Values from experiment

MnSi (P213, film): Saturation moment per Mn of MnSi(111) films on Si(111) for thicknesses from 10 to about 40 nm, over which it shows no trend with thickness (mean value, standard deviation 0.04 muB) | experimental | value 0.42 muB per Mn
In2O3 (Ia-3, film, 10 K): Approximate saturation moment per Mn(II) ion at 10 K in an In2O3 film with 6% of the cations Mn, co-doped with 9.4% Sn (In1.69Sn0.19Mn0.12O3), on soda-lime glass; the same film on pure silica was only weakly magnetic | experimental | value 3.7 muB per Mn
Fe5SiB2 (I4/mcm, polycrystal, 5 K): Ordered moment per Mn atom in Fe4MnSiB2 (Mn in place of 20% of the Fe) at 5 K, positive when parallel to the Fe moments, inferred from the saturation magnetisation on the assumption that the mean Fe moment stays as in Fe5SiB2 | experimental | value 1.27 muB per Mn